For CdYb2S4, the gap is 2.5 eV.

For Er3GaS6, $E_g$ = 3.08 eV.

The gap of Sr18Ge9O5S31 is around 3.61 eV.

For Ag2S (monoclinic), $E_g$ = 1.0 eV.

For SrZnGeS4, $E_g$ = 3.63 eV.

Cd2Hg2Br2S2 is a semiconductor with a gap of 2.41 eV.